Cobalt diselenide is a metal (E_g = 0 eV). BaZnGeSe₄ is a semiconductor whose band gap is around 2.46 eV. It takes 2.7 eV to lift an electron across the band gap of Cd0.56Mg0.44Se. Sn₄Se₃S has a 0.94 eV band gap.